Some typical values of the band gap are 0 eV for IrZn₂, 0 eV for MoIr, 0 eV for IrGe and 0 eV for UIr.